Gap
- CuGa0.75In0.25Se2: 1.46 eV
- Cu2ZnSn0.8Si0.2Se4: 1.3 eV
- CdGa2Se4: 2.43 eV
- AgInSnSe4: 0.94 eV